What is the forbidden gap of CeRhIn5? It has none, as it is a metal.

The forbidden gap of cerium(III) sulfide (Ce2S3) is approximately 2.0 eV.